SnBi2S4 possesses a band gap of 0.54 eV. For CaBi3, the band gap is zero. The band gap of BaZr0.999Bi0.001O3 is 4.9 eV. The band gap of AgBi is 0 eV, as it is metallic.